Experimental results

[measured] CoCl2 (R-3m, at 298.15 K, by averaging two published results): formation enthalpy = -311.2 kJ/mol
[measured] HfAl3 (I4/mmm, give or take 0.021, at 300 K, by direct drop calorimetry): formation enthalpy = -148 kJ/mol
[measured] CuH4Cl2O2 (Pmna, 298 K): formation enthalpy = -821.3 kJ/mol
[measured] MgTiO3 (R-3, powder, 298 K): formation enthalpy = -1572 kJ/mol
[measured] LiClO4 (Pnma, at 298 K, by solution calorimetry): formation enthalpy = -380 kJ/mol
[measured] RbCdCl3 (Pnma, by solution calorimetry): formation enthalpy = -856.3 kJ/mol
[measured] Mg2SiO4 (Fd-3m, 298.15 K): formation enthalpy = -2130 kJ/mol
[measured] SbPt (P63/mmc, 298.15 K): formation enthalpy = -105 kJ/mol